Cu1.95Zn1.1Sn0.96Se4's band gap is 1.01 eV. Consider Cs2SnCl4.25Br1.75, which has a band gap of around 3.77 eV. It takes about 2.14 eV to lift an electron across the band gap of TlSn2I5. SnMo6Se8 is a metal, with no band gap. SnMo6S8 has no band gap: it is a metal. With a band gap of 1.55 eV, EuCu2SnSe4 is a semiconductor.